| Compound | Bandgap (eV) |
|---|---|
| Bi2Sn2O7 | 2.75 |
| SnC2(SN)2 | 3.37 |